It takes 3.1 eV to lift an electron across the band gap of neodymium chromite. The accepted value for the band gap of ferric titanate is approximately 2.2 eV. BaZn(SeO3)2 is characterized by a band gap of 3.8 eV. Consider samaria, which has a band gap of around 5.0 eV. V5O9 is characterized by a band gap of about 0.2 eV. Rh2O3 (I) is a semiconductor. Its band gap is 1.4 eV.